It takes about 1.8 eV to lift an electron across the band gap of K₂Ag₂SnSe₄. Stannic selenide (SnSe₂) is characterized by a band gap of 1.0 eV. Rb₂Cd(SeO₃)₂ (Eg = 4.75 eV) is a wide-gap material. Ba₂YInSe₅ (Eg = 2.31 eV) is a semiconductor. The valence and conduction bands of Sb0.4Bi0.6SeI are separated by 1.34 eV. What is the band gap of arsenic(III) selenide? It is around 2.1 eV.